Measured properties

- GaS (P63/mmc): Relative pressure coefficient (1/ν)(dν/dP) of the highest Raman mode of bulk GaS, A1g at 360 cm-1, under hydrostatic pressure (not biaxial strain); positive means stiffening on compression: value (experimental) 1.5 1e-6 per bar
- GaS (P63/mmc): Relative pressure coefficient (1/ν)(dν/dP) of the 188 cm-1 A1g Raman mode of bulk GaS under hydrostatic pressure (not biaxial strain); positive means stiffening on compression: value (experimental) 2.5 1e-6 per bar